What is the band gap of U2RhIn8? It has none, as it is a metal. The valence and conduction bands of RhI3 are separated by 1.2 eV. Y2Rh3Sn5 has no band gap: it is a metal. LaRhO3 (E_g = 1.6 eV) is a semiconductor. RhBe2 is a metal, with no band gap. RhZr2 is metallic, so its band gap is 0 eV.